| Compound | $E_g$ (eV) |
|---|---|
| Cs₂Sn₂Br₃I₃ | 1.56 |
| Ni₃Sn | 0 |